How wide is the band gap in erbium manganite? It's 1.6 eV.

CeErS3 exhibits a band gap of 1.3 eV.

SrEr2S4 has a wider band gap (3.54 eV) than CdEr2S4 (1.8 eV).

Er2Ti2S2O5 possesses a band gap of 1.94 eV.

Erbium has a band gap of 0 eV. It is a metal.

The valence and conduction bands of erbium sesquisulfide (Er2S3) are separated by 2.58 eV.

DyNiSb's band gap is about 0.13 eV.

The valence and conduction bands of Dy2Mo2O7 are separated by 0.17 eV.

Another example is ZnDy2S4, with a band gap of 3.1 eV.